The band gap is 3.5 eV for MnSiN₂, 1.8 eV for Hf₃N₄, 2.08 eV for MnAs₃H₄S₆N, 2.8 eV for Zn₂NF, 1.8 eV for BaTaO₂N, 1.5 eV for YN, 0 eV for V₃AsN, 1.55 eV for Ca₃N₂, 1.6 eV for Ca₂ZnN₂ and 1.11 eV for Li₃SrMnN₃.